Reported measurements

SnS2 (P-3m1, nanostructure, 5 layers, in the basal plane, 295 K) was studied experimentally, and its thermal conductivity equals 5 W/(m K).

ErPO4 (I41/amd, polycrystal, 98% dense, 293 K) was studied experimentally, and its thermal conductivity equals 12.01 W/(m K).

As measured, AgBiSe2 (Fm-3m, 300 K) is found to have a thermal conductivity of 0.7 W/(m K).

GeTe (R3m, polycrystal, subtracted, 295 K) was studied experimentally, and its thermal conductivity equals 1.75 W/(m K).

NbCoSn (F-43m, polycrystal, 95% dense, subtracted, 295 K) was studied experimentally, and its thermal conductivity equals 10.8 W/(m K).

As measured, Si (Fd-3m, 300 K) is found to have a thermal conductivity of 156 W/(m K).

As measured, Hg2GeTe4 (I-4, polycrystal, subtracted, 323 K) is found to have a thermal conductivity of 1 W/(m K).

As measured, GaN (P63mc, 300 K) is found to have a thermal conductivity of 125 W/(m K).

As measured, AgInSnSe4 (I-42d, 295 K) is found to have a thermal conductivity of 0.47 W/(m K).

As measured, Pb0.7Sn0.3Te0.6Se0.4 (Fm-3m, subtracted, 295 K) is found to have a thermal conductivity of 0.51 W/(m K).

PbS (Fm-3m, 300 K) was studied experimentally, and its thermal conductivity equals 2.5 W/(m K).

CdF2 (Fm-3m, 300 K) was studied experimentally, and its thermal conductivity equals 4.4 W/(m K).

As measured, NbFeSb (F-43m, polycrystal, 99% dense, subtracted, 295 K) is found to have a thermal conductivity of 17.3 W/(m K).

As measured, KP(HO2)2 (I-42d, along a, 295 K) is found to have a thermal conductivity of 1.63 W/(m K).

Ca1.004Mg0.982Fe0.011Mn0.003C2O6 (R-3, along c, 295 K) was studied experimentally, and its thermal conductivity equals 6.6 W/(m K).

ScAuSn (F-43m, polycrystal, subtracted, 295 K) was studied experimentally, and its thermal conductivity equals 11 W/(m K).